BaFe₄As₁₂
Bandgap: 0 eV

BaGe₂
Bandgap: 1.0 eV

BaZr0.9999Bi0.0001O3
Bandgap: 4.9 eV

Ba₂CaWO₆
Bandgap: 3.6 eV

Ba₂YInSe₅
Bandgap: 2.31 eV

Ag₂BaSnSe₄
Bandgap: 1.42 eV

Ba₂B₅O₉Cl
Bandgap: 6.56 eV

Ba₂Cd(BO₂)₆
Bandgap: 4.59 eV

BaFe₂Al₉
Bandgap: 0 eV

BaZr0.5Sn0.5O3
Bandgap: 4.2 eV